Table 2. Bandgap of some solids
Material	E_g (eV)
yttrium (Y)	0
barium yttrium niobate	3.8
CsCdYSe3	2.54
Pt3Y7	0
YRh3B	0
Y2C2Cl2	0
yttrium lithium fluoride	10.3
YIG (Y3Fe5O12)	2.8
ytterbium(II) telluride (YbTe)	1.8
YbZnSn	0